The gap of Ce2Rh3Si5 is 0 eV, as it is metallic. The gap of Cu2SrSiS4 is 3.04 eV.